Measured properties

By experiment, one obtains for Pu (P21/m, polycrystal, 18.36 K) a shear modulus of 58.91 GPa.
Measurements on NaBr (Fm-3m) yield a shear modulus of 11.6 GPa.
Measurements on Cu3Sn (Cmcm, by the pulse-echo method) yield a shear modulus of 46.7 GPa.
By experiment, one obtains for LaNi5 (P6/mmm) a shear modulus of 55.5 GPa.
By experiment, one obtains for SrCO3 (Pnma) a shear modulus of 31 GPa.
By experiment, one obtains for MgSiO3 (Pnma) a shear modulus of 177 GPa.
Measurements on B4C (R-3m, polycrystal, 295 K) yield a shear modulus of 193 GPa.
By experiment, one obtains for Zr (P6/mmm) a shear modulus of 45.1 GPa.
By experiment, one obtains for Sr0.95Ca0.05TiO3 (Pm-3m) a shear modulus of 112.6 GPa.
Measurements on Al2O3 (R-3c, 295 K) yield a shear modulus of 163.2 GPa.
Measurements on V (Im-3m) yield a shear modulus of 48.1 GPa.
Measurements on TaC0.98 (Fm-3m, 300 K) yield a shear modulus of 234 GPa.
By experiment, one obtains for SiO2 (P41212) a shear modulus of 39.1 GPa.
By experiment, one obtains for CrB2 (P6/mmm, 300 K) a shear modulus of 175 GPa.
By experiment, one obtains for Ca3Al2Si3O12 (Ia-3d, ceramic, cubic garnet) a shear modulus of 107.4 GPa.
Measurements on TiB1.97 (P6/mmm) yield a shear modulus of 264.3 GPa.